The energy gap is 1.26 eV for KBi3S5, 1.4 eV for TlS2, 1.35 eV for Hf2Se3S and 1.7 eV for RbHfCuS3.